Table 3. Bandgap of some solids
Material	Eg (eV)
Ag₂BaSiS₄	2.2
BaAl₂B₂O₇	6.19
BaBrI	5.58
elemental barium	0
barium digermanide	1.0
barium aluminate	5.8
BaSi₂O₂N₂	6.6
BaV₂SeO₈	2.13
Ba₂ThS₆	2.46
Ba₂FeBiS₅	1.28